| Compound | Gap (eV) |
|---|---|
| LaOCuS | 3.1 |
| La₃LuSe₆ | 1.26 |
| LaPd₂Sb₂ | 0 |
| Al₂La | 0 |
| LaNb₃O₉ | 3.22 |
| LaSO | 2.56 |